The band gap is 2.37 eV for Ag1.5Cu1.5PS4 and 0.6 eV for YCuTe2.